Reported measurements

compound & method & magnetic order \\
\hline
EuIn4Ni (Cmcm, of the Eu moments, at low temperature, for Eu) & experiment & antiferromagnetic \\
GdCuAs2 (P4/nmm, of the Gd moments, with k = (1/3, 0, 1/2), by resonant x-ray scattering, on a single crystal, at low temperature, for Gd) & experiment & antiferromagnetic \\